Cd0.97Be0.03Te
Band gap: 1.61 eV

ZnCd2Se3
Band gap: 1.99 eV

SrCdSiS4
Band gap: 3.61 eV

BaCdGeSe4
Band gap: 1.77 eV

Cd2GeO4
Band gap: 3.15 eV

Na6CdS4
Band gap: 2.92 eV